Some typical values of the band gap are 2.7 eV for zinc selenide and 2.79 eV for Zn4In2S7.